Bandgap
- trisilver arsenate (Ag₃AsO₄): 1.55 eV
- Ca₂Os₂O₇: 0.24 eV
- Sr2Ni0.2Zn0.8TeO6: 4.05 eV
- Bi₄ClI₃O₄: 1.81 eV
- nickel(II) chromite (NiCr₂O₄): 1.8 eV
- Ca2.5Sr0.5Ti2O7: 3.9 eV
- Ba₂TeO: 2.93 eV
- V₅O₉: 0.2 eV
- Ga₂O₃ (β): 4.85 eV
- ytterbium orthovanadate (YbVO₄): 3.79 eV